## Cs2Ti0.77Sn0.23Br6 (Fm-3m)
Experimental results
unit cell: a = 10.761 Å

## CaMnO3 (Pnma, powder)
Experimental results
unit cell: a = 5.283 Å, b = 7.458 Å, c = 5.267 Å

## FeSb2 (Pnnm)
Experimental results
unit cell: a = 5.833 Å, b = 6.736 Å, c = 3.197 Å, 20.94 Å³ per atom

## Y2Sn5Rh3 (Cmc21)
Experimental results
unit cell: a = 4.387 Å, b = 26.212 Å, c = 7.155 Å, 20.57 Å³ per atom

## LiMgBi (F-43m)
Experimental results
unit cell: a = 6.74 Å

## C20H12FeN8Pd (P-1, 200 K)
Experimental results
unit cell: 11.15 Å³ per atom

## ZnAl2O4 (Fd-3m, powder, normal spinel)
Experimental results
unit cell: a = 8.091 Å

## CsBeF3 (Pnma)
Experimental results
unit cell: a = 4.828 Å, b = 6.004 Å, c = 12.794 Å, 18.54 Å³ per atom

## SrO (Fm-3m)
Experimental results
unit cell: a = 5.16 Å, 17.18 Å³ per atom

## ScN (Fm-3m, film)
Experimental results
unit cell: a = 4.504 Å

## UMnSe3 (Cmcm, 153 K)
Experimental results
unit cell: a = 3.931 Å, b = 12.705 Å, c = 9.148 Å

## TiAl2Cl8 (C2/c)
Experimental results
unit cell: 26.76 Å³ per atom

## Mg2As2O7 (C2/m)
Experimental results
unit cell: a = 6.567 Å, b = 8.524 Å, c = 4.739 Å

## CuH4C3IN (P-1, 293 K)
Experimental results
unit cell: 13.11 Å³ per atom

## H9C5SN3 (P21/c, 293 K)
Experimental results
unit cell: 10.47 Å³ per atom

## PrTe2Se (Cmcm)
Experimental results
unit cell: a = 4.261 Å, b = 25.06 Å, c = 4.26 Å, 28.43 Å³ per atom

## Li2CoW2O8 (P-1)
Experimental results
unit cell: 10.49 Å³ per atom

## UGa3 (Pm-3m)
Experimental results
unit cell: a = 4.256 Å

## Tm2NiAs2 (P63mc)
Experimental results
unit cell: c = 13.742 Å

## HBr (Fm-3m)
Experimental results
unit cell: a = 5.76 Å, 23.89 Å³ per atom

## Sn0.925Al0.075O2 (P42/mnm, nanostructure)
Experimental results
unit cell: a = 4.731 Å, c = 3.179 Å

## BaSi2O5 (Pnma)
Experimental results
unit cell: a = 13.512 Å, b = 7.69 Å, c = 4.634 Å, 15.05 Å³ per atom

## BiSnSbO6 (Fd-3m, powder, cubic pyrochlore, 295 K)
Experimental results
unit cell: a = 10.235 Å

## CdCu2SnTe4 (I-42m)
Experimental results
unit cell: a = 6.2 Å